Experimental results

- TePb (Fm-3m, film, 77 K): Maximum free-electron concentration at 77 K produced by doping PbTe with erbium, which acts as an n-type dopant (donor); the same maximum is reported for Ho and Dy: value (measured) 1 1e19 cm-3